| Crystal | $E_g$ (eV) |
|---|---|
| trimolybdenum phosphide | 0 |
| As0.41P0.59 | 0.19 |
| CaPd2P2 | 0 |
| Eu3InP3 | 0.5 |